compound & method & formation enthalpy [kJ/mol] \\
\hline
UAl4 (Imma, 298 K) & experiment & -124.7 \\
NpCl4 (I41/amd, 298 K) & experiment & -987.5 \\